For HfS0.8Se1.2, $E_g$ = 1.54 eV. The accepted value for the forbidden gap of PbHfO3 is 3.4 eV. HfSe2 is known to have a forbidden gap of 1.13 eV. The forbidden gap of HfO2 is 5.8 eV. For HfS1.6Se0.4, the forbidden gap is 1.73 eV. HfS0.4Se1.6 exhibits a forbidden gap of approximately 1.35 eV.